| Material | Eg (eV) |
|---|---|
| strontium metaplumbate (SrPbO₃) | 1.76 |
| PbFe₂Te₄ | 0.55 |
| Pb₂Ti₄O₉F₂ | 3.0 |
| lead(II) chloride (PbCl₂) | 4.88 |